{"formula": "ZnOP0.02 (P63mc, nanostructure, UV-vis Tauc plot)", "source": "experimental", "band gap [eV]": 3.31}
{"formula": "Ge0.41Sn0.59O2 (P42/mnm, spectroscopic ellipsometry)", "source": "experimental", "band gap [eV]": 3.95}
{"formula": "NaAsSe2 (Pc, powder, gamma, monoclinic Pc, diffuse reflectance, 300 K)", "source": "experimental", "band gap [eV]": 1.87}
{"formula": "Si (Fd-3m, diamond cubic, absorptance spectroscopy with Tauc analysis, 300 K)", "source": "experimental", "band gap [eV]": 1.12}